Silver bismuthate is a semiconductor whose bandgap is 0.87 eV.

Ag2ZrF2(SeO3)2 is a wide-gap material. Its bandgap is about 3.12 eV.

How wide is the bandgap in Bi4Cl3IO4? It's 2.24 eV.

The conduction band of BiMnVO5 lies about 1.8 eV above its valence band.

La(OH)SO4 is an insulator with a bandgap of around 5.18 eV.

Consider Hg(CNO)2, which has a bandgap of about 4.4 eV.

Rubidium metavanadate is a wide-gap material with a bandgap of 3.1 eV.

E_g(Sr2GeGa2S6O) = 3.15 eV.

YVSe2O8 is a semiconductor. Its bandgap is about 2.7 eV.

It takes 2.6 eV to lift an electron across the bandgap of manganese orthotellurate (Mn3TeO6).